Eg(Zn0.07Cd0.93S) = 2.5 eV.

For Cu3TaS4, Eg = 2.75 eV.

Going from BiS2 to Sr2GeGa2S6O, the band gap rises from 1.1 eV to 3.15 eV.

HgTlS2 (Eg = 1.28 eV) is a semiconductor.

PrMo6S8 has a band gap of 0 eV. It is a metal.